Table 3. Band gap of some solids
Material	E_g (eV)
Si3(BiO3)4	4.35
Cs3Sb0.26Bi1.74Cl9	2.95
BiSbYO4Cl	2.35
BiTeCl	0.7
NaBi3O4Cl2	3.04
NaBiMo1.5W0.5O8	3.13